Cd0.96Al0.04Cr2Se3.88 (Fd-3m) by measurement -> unit cell a = 10.738 Å
CsCuUS3 (Cmcm, 153 K) by measurement -> unit cell b = 15.172 Å